LaAl3Au
Forbidden gap: 0 eV

AuGa2
Forbidden gap: 0 eV

BeAu
Forbidden gap: 0 eV

AuPb2
Forbidden gap: 0 eV

AuZn3
Forbidden gap: 0 eV

Rb2Au2Cd2S4
Forbidden gap: 2.81 eV